The band gap is 1.05 eV for Cd4HgTe5, 0.28 eV for AgPbBiTe3, 0.14 eV for SnTe(PbSe)4 and 1.36 eV for Ba2YInTe5.